Niobium phosphide has no band gap: it is a metal. Another example is Ba0.5Sr0.5Nb2O6, with a band gap of about 3.4 eV. Nb₃Ag is a metal (E_g = 0 eV). The band gap of Nb₂B₅ is 0 eV, as it is metallic. How wide is the band gap in Nb₃O₇F? It's 3.39 eV. Going from Hg₂Nb₂O₇ to KTiNbO₅, the band gap rises from 1.8 eV to 3.6 eV. BaNb₂P₂O₁₁ exhibits a band gap of 3.55 eV. What is the band gap of Nb₆C₅? It has none, as it is a metal. What is the band gap of Nb₃Pb? It has none, as it is a metal.